Some typical values of the band gap are 1.8 eV for K2Ag2SnSe4, 0 eV for CoSn3, 2.2 eV for Li2CdSnSe4, 1.71 eV for SnS1.25Se0.75, 1.95 eV for TlGaSnSe4 and 3.32 eV for Cs2SnI0.43Cl5.57.